Table 1. Band gap of some solids
Material	E_g (eV)
H4Pb3C4Br4O4	3.71
La3AsS5Br2	2.83